The band gap is 2.05 eV in Cs3Bi2I6Br3, against 1.55 eV in Cs2FeAgCl6.

With a band gap of 2.4 eV, Cs2HgSe2(H2O)2 is a semiconductor.

Cs2WO1.3Cl4.7 is characterized by a band gap of around 1.35 eV.

Cs2InP2S7 possesses a band gap of 3.24 eV.

With a band gap of 1.71 eV, Cs2Sn2IBr5 is a semiconductor.